Band gap
- Cs3Bi2I6Cl3: 2.07 eV
- Tm(IO3)3: 4.1 eV